Ti5Ge3
Band gap: 0 eV

Tb4Ti(SeO)4
Band gap: 0.33 eV